Measured properties

| compound | unit cell, experimental |
|---|---|
| H14C4SN4O4 (P-1, 150 K) | 9.03 Å³ per atom |
| CuAu3 (Pm-3m) | a = 4.088 Å, 17.07 Å³ per atom |
| CsGa2AgSe4 (P21/c, 93 K) | 28.91 Å³ per atom |
| TmMn2O5 (Pbam, ceramic, orthorhombic Pbam, Pbam setting, 300 K) | a = 7.216 Å, b = 8.436 Å, c = 5.654 Å |